Measured properties

BaAgP (P63/mmc) by measurement -> unit cell c = 8.828 Å
C10H10ClNO (P21, 150 K) by measurement -> unit cell 10.04 Å³ per atom
CsNp2Se6 (Immm, 100 K) by measurement -> unit cell a = 4.011 Å, b = 5.519 Å, c = 24.06 Å
Mg2Ga3Ni (Cmcm) by measurement -> unit cell a = 5.415 Å, b = 8.651 Å, c = 8.562 Å
AgAsO3 (Pca21) by measurement -> unit cell a = 19.488 Å, b = 6.6 Å, c = 12.661 Å, 13.57 Å³ per atom
BaSO4 (Pnma, powder) by measurement -> unit cell a = 8.881 Å
SrCaGe (Pnma) by measurement -> unit cell a = 8.124 Å, b = 4.949 Å, c = 9.184 Å, 30.77 Å³ per atom
BH5C5BrNO2 (P21/c, 293 K) by measurement -> unit cell 11.87 Å³ per atom